What is the band gap of Rh17S15? It has none, as it is a metal.

Zr2SC is metallic, so its band gap is 0 eV.

Consider Nd2S3, which has a band gap of 2.65 eV.

The band gap in NaCu5S3 amounts to 0.49 eV.